Ba2ErNbO6 (Fm-3m) by measurement -> unit cell a = 8.41 Å
EuCuSF (P4/nmm) by measurement -> unit cell a = 3.95 Å, c = 8.64 Å
RbCdCl3 (Pnma) by measurement -> unit cell a = 9.01 Å, b = 4.01 Å, c = 14.93 Å, 27.0 Å³ per atom
NbSe2Cl2 (P-1) by measurement -> unit cell a = 6.35 Å, b = 6.54 Å, c = 7.26 Å
Na2CaP4O12 (P4/nbm) by measurement -> unit cell a = 9.57 Å, c = 4.91 Å, 11.8 Å³ per atom
InP (F-43m, nanostructure) by measurement -> unit cell a = 5.88 Å
Cu0.55In0.05Sn0.40 (P63/mmc, hexagonal eta, NiAs/Ni2In-type, 300 K) by measurement -> unit cell a = 4.22 Å, c = 5.11 Å
RbCO2N6 (P-1, 173 K) by measurement -> unit cell 13.9 Å³ per atom
C5H5GaBr3N (P21/c, 123 K) by measurement -> unit cell a = 6.66 Å, b = 16.15 Å
EuSnAu (Imm2) by measurement -> unit cell a = 4.79 Å, b = 38.34 Å, c = 8.2 Å, 25.1 Å³ per atom
FePO4 (P3121) by measurement -> unit cell a = 5.04 Å, c = 11.41 Å, 13.9 Å³ per atom
LiYMo2O8 (P-1) by measurement -> unit cell 13.0 Å³ per atom
Sr2TiO4 (I4/mmm, film, 50 nm) by measurement -> unit cell c = 12.6 Å
Al4Bi2O9 (Pbam, 300 K) by measurement -> unit cell a = 7.72 Å, b = 8.12 Å, c = 5.7 Å, 11.9 Å³ per atom
InS (Pnma) by measurement -> unit cell a = 10.64 Å, b = 3.94 Å, c = 4.44 Å, 23.3 Å³ per atom
Mn3IrSi (P213, powder) by measurement -> unit cell a = 6.5 Å
Ir (Fm-3m) by measurement -> unit cell a = 3.84 Å, 14.1 Å³ per atom
Li3In2 (R-3m) by measurement -> unit cell a = 4.75 Å, c = 14.74 Å, 19.2 Å³ per atom
C5HCoO4 (C2/m, 100 K) by measurement -> unit cell 10.0 Å³ per atom
H4C6S3N2 (Cc, 100 K) by measurement -> unit cell 13.0 Å³ per atom
C20H8Cl2Mn2O8S2 (P-1, 133 K) by measurement -> unit cell a = 8.25 Å, b = 8.87 Å, c = 9.56 Å
Ba2Cd2Sb3 (C2/m, 170 K) by measurement -> unit cell 33.4 Å³ per atom
RuB (P-6m2) by measurement -> unit cell a = 2.85 Å, c = 2.85 Å
C9H6F2IN (P-1, 296 K) by measurement -> unit cell 12.5 Å³ per atom